Values from experiment

SiC (P63mc, 6-layer polytype, 295 K): Rise in room-temperature thermal conductivity on going from hexagonal 6H-SiC (along c, earlier measurements) to zinc blende 3C-SiC (isotropic, measured at over 500 W/(m K)); approximate, positive means 3C conducts better by measurement -> value 50 %
Pd (Fm-3m, (110) face): Change of the spacing between the first and second atomic layers of Pd(110), relative to the bulk spacing (negative is contraction; uncertainty ±1.5 percentage points) by measurement -> value -5.1 %
VO2 (P42/mnm, powder, 293 K): Increase in the rutile a lattice constant of V1-xRuxO2 at room temperature, relative to V0.97Ru0.03O2, as Ru on the V site rises to about x = 0.3, beyond which a falls again (positive means a expands) by measurement -> value 1.4 %
BaSe (Fm-3m): Volume decrease at the pressure-induced rock-salt (B1) to CsCl (B2) transition at 60 kbar (positive: the volume shrinks) by measurement -> value 13.9 %
NbAs (I41md, powder, 295 K): Relative decrease of the unit-cell volume of tetragonal NbAs on compression from ambient pressure to 14.1 GPa at room temperature (positive means contraction; approximate) by measurement -> value 5.5 %
SrTi0.99Nb0.01O3 (Pm-3m, surface, (100) face, cubic perovskite): SrO termination, rumpling s of the top layer (O outward of Sr), percent of bulk lattice constant by measurement -> value 4.3 %
SnAs (Fm-3m): Relative volume drop of SnAs at the pressure-induced NaCl-type to CsCl-type transition near 32 GPa (approximate; positive means the CsCl-type phase is smaller in volume) by measurement -> value 5 %
TiAl (P4/mmm, (110) face): Expansion of the second interlayer spacing relative to the bulk spacing (positive = expanded, approximate) at the clean 1x1 TiAl (110) surface of the two-atom P4/mmm cell, which is (010) of the four-atom CuAu I cell. The surface is chemically reconstructed, with an all-Al top layer over an all-Ti second layer, rather than the mixed bulk termination by measurement -> value 7.4 %
Sb (R-3m, 300 K): Relative change of the A1g Raman frequency (149.8 cm-1) from ambient pressure to a hydrostatic pressure of 7.5 GPa; negative means softening by measurement -> value -18 %
Hf (P63/mmc): Decrease in electrical resistivity when hafnium (0.65 wt% Zr) transforms from hcp to bcc on heating, at the transition near 2000 K, in percent (positive = bcc is lower) by measurement -> value 6.4 %
Sb2Te3 (R-3m, powder, 8 K): Relative decrease of the hexagonal lattice constant c of the rhombohedral phase on compression from near ambient pressure to about 9 GPa, at about 8 K; positive means contraction by measurement -> value 3.9 %
GaN (P63mc, film, 293 K): Fraction of dilute Mg atoms implanted at room temperature into p-type GaN that sit on substitutional Ga sites (a further 13% sit near octahedral interstitial sites) by measurement -> value 74 %